DyOBr
Band gap: 5.41 eV

lithium bromide (LiBr)
Band gap: 7.6 eV

Pb3.0SBr1.2I2.8
Band gap: 2.26 eV

potassium tetrabromopalladate(II)
Band gap: 1.82 eV